PbBiO₂Br possesses a band gap of around 2.47 eV. The conduction band of AgBr0.75I0.25 lies 2.45 eV above its valence band.